Take the energy gap of ZnS2 to be 2.7 eV.

The conduction band of Zn3Pb3TeV2O14 lies 3.68 eV above its valence band.

The energy gap of ZnTe is approximately 2.26 eV.

Be0.6Zn0.4O's energy gap is 5.01 eV.

What is the energy gap of YbAl3? It has none, as it is a metal.

YbV2BiO8 has an energy gap of around 2.6 eV.